The band gap of Pb₃Nb₂O₈ is around 2.72 eV. GaNb₄Se₈ is characterized by a band gap of about 0.12 eV.